Some typical values of the band gap are 2.7 eV for YVSe2O8 and 0 eV for VAl3.